Some typical values of the band gap are 3.45 eV for YSeBO2, 0 eV for YCo2, 5.1 eV for YTaO4, 0 eV for YOs3B2, 0.88 eV for Cu3YSe3, 2.2 eV for Y2Ta2O5N2, 1.21 eV for YMn2O5, 0 eV for Rh3Si5Y2, 8.1 eV for YPO4 and 0 eV for Pb3Y.